Laboratory data

formula	unit cell (measured)
TlHg(NO2)3 (R3, powder)	a = 7.73 Å
Ag3As0.9276Sb0.0724S3 (R3c, 299 K)	a = 10.843 Å, c = 8.693 Å
Ca7NbSi4O17F (Pc)	13.07 Å³ per atom
Zr2PbC (P63/mmc, powder)	c = 14.67 Å